| Material | Forbidden gap (eV) |
|---|---|
| K2Au4CdS4 | 2.79 |
| CsAu | 2.5 |